The band gap in Cu2.95SbSe4 amounts to 0.29 eV. For Ba₂ScSbO₆, $E_g$ = 4.2 eV. Consider Sr₂Sb₂S₃O₂, which has a band gap of 2.44 eV. With a band gap of 3.83 eV, Sr₂GaSbO₆ is a wide-gap material. Cobalt triantimonide exhibits a band gap of around 0.23 eV. Another example is antimony(III,V) oxide, with a band gap of around 3.26 eV. Dicopper antimonide is a metal ($E_g$ = 0 eV). The conduction band of Sb₂Os lies 0.2 eV above its valence band. The accepted value for the band gap of Li₃Sb (hexagonal) is around 1.0 eV. For RuSb, the band gap is zero.